Laboratory data

B2Mo (R-3m, powder, 295 K): Zero-pressure bulk modulus K0 = -V dP/dV of rhombohedral MoB2, from the fall of cell volume with pressure up to 24.1 GPa at room temperature (fitted with K0' = 6.4) | lab-measured | value 314 GPa
GaSe (P-6m2, film, epsilon to rock salt, 300 K): onset of hexagonal to rock salt transition on compression | lab-measured | value 20 GPa
Ag2S (P21/c, monoclinic phase III to orthorhombic phase IV): P21/n (phase III) to Pnma (phase IV) | lab-measured | value 28.4 GPa
InHO2 (Pmn21, powder): Approximate pressure of the transition of InOOH from the distorted-rutile structure (Pmn21, low-pressure side) to the cubic pyrite-type structure (high-pressure side), seen in situ in high-pressure, high-temperature runs; the temperature is not stated | lab-measured | value 10 GPa
Fe2O3 (R-3c, powder): Linear incompressibility of the hexagonal a axis of hematite, -a dP/da at zero pressure (positive: a shrinks under pressure), from an Eulerian finite-strain fit to the corundum-type phase below 50 GPa | lab-measured | value 749.5 GPa
Cr2GaC (P63/mmc, polycrystal): Pressure per unit fractional decrease of cell volume (bulk modulus, -V dP/dV; positive means the cell shrinks), from lattice parameters measured under all-round, not uniaxial, compression up to about 50 GPa; the a and c axes compress equally | lab-measured | value 188 GPa
ZrO2 (Fm-3m, nanostructure): Pressure at which nanocrystalline tetragonal zirconia appears to have fully become the ideal cubic fluorite structure on compression at room temperature (continuous transformation starting at 8 GPa) | lab-measured | value 30 GPa
LaC2 (I4/mmm, powder, 295 K): Pressure above which the diffraction pattern of tetragonal LaC2 is completely lost on compression at room temperature (the reflections fade from 10 to 13 GPa and return on release; the high-pressure state was not identified) | lab-measured | value 13 GPa
MgCl2 (R-3m, powder, 295 K): Pressure at which R-3m (CdCl2-type) MgCl2 begins to change to the 1T (CdI2-type, P-3m1) stacking on compression at room temperature. The change is reversible, with no jump in volume, and the two phases coexist over about 3 GPa | lab-measured | value 0.7 GPa
InSb (F-43m, powder): Approximate pressure at which zinc blende InSb transforms, on compression at room temperature, to a mixture of site-ordered orthorhombic InSb-II and a beta-tin-type phase, which then becomes nearly single-phase InSb-II (one of two observed paths; an observed onset, not an equilibrium pressure) | lab-measured | value 2.1 GPa
As (R-3m, 295 K): Zero-pressure bulk modulus B0 = -V dP/dV of grey (A7) arsenic, from a third-order Birch-Murnaghan fit to the volume measured under hydrostatic pressure from 0 to 26.5 GPa (fitted with B0' = 6.2) | lab-measured | value 41.2 GPa
CuSbS2 (Pnma): Axial modulus K0a for shortening of the a axis (6.02 A) of Pnma CuSbS2 under hydrostatic pressure up to 10.7 GPa, second-order Birch-Murnaghan fit; volume-like convention, so the linear compressibility is 1/(3 K0a) | lab-measured | value 49 GPa
CaC2 (I4/mmm, powder): Approximate pressure at which monoclinic C2/c CaC2 (form II) transforms into tetragonal I4/mmm CaC2 (form I) on compression; I4/mmm is the form favoured above this pressure | lab-measured | value 4 GPa
MnGe (P213, powder, 300 K): Critical pressure at which the local Mn spin moment collapses (low-spin to zero-spin), in the paramagnetic state at 300 K | lab-measured | value 22.7 GPa
LaPt2Si2 (P4/nmm, CDW phase to CaBe2Ge2-type without CDW): pressure above which CDW order vanishes at low temperature | lab-measured | value 2.4 GPa
Te2Ir (Pa-3, powder): Applied pressure at which layered 1T (CdI2-type) IrTe2, the form stable at ambient pressure, begins to turn into pyrite-type IrTe2 on compression. It is an onset and not an equilibrium pressure: only traces form at room temperature, laser heating at this pressure gives much more, and the pyrite phase survives release to ambient conditions | lab-measured | value 20 GPa
LaCo5 (P6/mmm, powder, hexagonal CaCu5-type, 300 K): isostructural magneto-elastic collapse of the c axis | lab-measured | value 10 GPa
K2CO3 (C2/c, powder, gamma-K2CO3 to high-pressure P2_1/c phase, 298 K): lower bound of the interval 2.3-3.1 GPa in which gamma-K2CO3 transforms to the high-pressure P2_1/c phase on compression | lab-measured | value 2.3 GPa
K (Im-3m, powder): Pressure at which bcc potassium transforms to fcc on compression at room temperature; bcc is the phase observed below this pressure and fcc above it | lab-measured | value 11.6 GPa
Y2O3 (C2/m): Zero-pressure bulk modulus B0 of monoclinic B-type Y2O3 from the measured fall of its volume under pressure (equation-of-state fit, B0' fixed at 4, V0 = 68.6 Å3 per formula unit) | lab-measured | value 155 GPa
SrSiO3 (Pm-3m): Approximate pressure at which cubic perovskite SrSiO3 has disappeared completely on decompression from about 38 GPa, leaving a mostly amorphous product | lab-measured | value 4.7 GPa
Li2CO3 (C2/c, powder): Resistance of the cell volume to hydrostatic pressure (not biaxial strain), -V dP/dV at zero pressure, from a Rydberg-Vinet fit to the monoclinic phase's volume against pressure with a pressure derivative of 5.0; positive means that the volume shrinks under pressure | lab-measured | value 31.5 GPa
YS (Fm-3m, powder): Zero-pressure bulk modulus B0 = -V dP/dV of rock-salt YS, from a Birch-Murnaghan fit (B0' fixed at 4.0) to the fall of cell volume under hydrostatic pressure from 0 to 23 GPa, starting from a = 5.489 A; uncertainty 5 GPa | lab-measured | value 93 GPa
Li2S (Fm-3m, powder, 298 K): Pressure at which cubic antifluorite Li2S transforms reversibly to the orthorhombic anticotunnite-type (Pnma) phase, on increasing pressure at 298 K (approximate) | lab-measured | value 12 GPa